Reported measurements

According to lab measurements, AuGa2 (Fm-3m, 295 K) has a resistivity of 13 μΩ cm.

According to lab measurements, LaNiAsO (P4/nmm, 300 K) has a resistivity of 3500 μΩ cm.

According to lab measurements, PrSi (Pnma, FeB-type orthorhombic, along a, 295 K) has a resistivity of 109 μΩ cm.

In the laboratory, ScV6Sn6 (P6/mmm, in the basal plane, 300 K) shows a resistivity of 150 μΩ cm.

According to lab measurements, Zr (P63/mmc, polycrystal, 293 K) has a resistivity of 42 μΩ cm.

According to lab measurements, Rh1.08Ge (P213, 300 K) has a resistivity of 150 μΩ cm.

According to lab measurements, Ca3Pt4Bi8 (Pbam, orthorhombic Ca3Pd4Bi8 type, along c, 300 K) has a resistivity of 86 μΩ cm.

According to lab measurements, PdTe2 (P-3m1, hexagonal layered P-3m1, in the basal plane, 300 K) has a resistivity of 24 μΩ cm.

According to lab measurements, EuPd2Sb2 (P4/nmm, in the basal plane, 300 K) has a resistivity of 50 μΩ cm.

According to lab measurements, CeN (Fm-3m, film, 295 K) has a resistivity of 68 μΩ cm.

In the laboratory, Cd (P63/mmc, along c, 273 K) shows a resistivity of 7.7 μΩ cm.

In the laboratory, Sr(ZnGe)2 (I4/mmm, in the basal plane, 295 K) shows a resistivity of 54 μΩ cm.

In the laboratory, Ti3AlC2 (P63/mmc, film, 60 nm, MAX phase (312), in the basal plane, 295 K) shows a resistivity of 35 μΩ cm.

In the laboratory, CuAl2 (I4/mcm, 295 K) shows a resistivity of 6.5 μΩ cm.

According to lab measurements, Ce3Pt23Si11 (Fm-3m, cubic Ce3Pt23Si11 type, 295 K) has a resistivity of 83 μΩ cm.

According to lab measurements, SrRuO3 (Pnma, film, 100 nm, perovskite, 297 K) has a resistivity of 223 μΩ cm.